EuFe2P2 is metallic, so its band gap is 0 eV. Fe2GeS4 is a semiconductor. Its band gap is about 1.36 eV. The band gap in Ca2FeClO3 amounts to 2.19 eV. What is the band gap of FeGa2.466Al0.534? It is around 0.35 eV. For Bi6Fe2Ti3O18, E_g = 2.5 eV. PtFe is a metal, with no band gap. K0.8Fe1.6Se2 has a 0.5 eV band gap. Y2FeC4 is metallic, so its band gap is 0 eV. With a band gap of 1.2 eV, FeZnMo3O8 is a semiconductor. LaFe0.5Mo0.5O3 has a 2.03 eV band gap.